Band gap
- Os₂Zr: 0 eV
- ZrO₂: 5.8 eV
- ZrSnS₃: 1.16 eV
- IrSiZr: 0 eV